EuAu5 has a band gap of 0 eV. It is a metal. With a band gap of about 2.5 eV, Eu2SiO4 is a semiconductor.